Forbidden gap
- Li3CaMnN3: 1.19 eV
- Zn2NCl: 3.21 eV
- Ca5Sb2(NH)2: 1.88 eV
- Ni3CuN: 0 eV